The conduction band of Rb2Cd(SeO3)2 lies 4.75 eV above its valence band. Li0.5Ag0.5GaSe2 has a wider band gap (2.2 eV) than Cu2HgSnSe4 (0.17 eV). Pb0.975Na0.025Se0.5S0.25Te0.25 has a band gap of about 0.28 eV.